Table 3. Band gap of some solids
Material	Eg (eV)
Tl5Te3	0
La3Tl	0
thallium indium sulfide	2.2
Tl2Pt3	0
Tl4CdI6	2.8
thallium gallium diselenide	1.93
thallium monoselenide	0.74
AgTlS2	1.1
thallium iodide (TlI)	2.8
CaTl3	0